Ti₅Si₃ is a metal, with no gap. What is the gap of Ti₃SiC₂? It has none, as it is a metal. Bi₂Ti₄O₁₁ is characterized by a gap of 3.24 eV. $E_g$(Sr₂TiO₄) = 3.52 eV. The accepted value for the gap of LiCu₃TiSe₄ is around 1.86 eV. Na₂Ti₆O₁₃ has a 3.5 eV gap.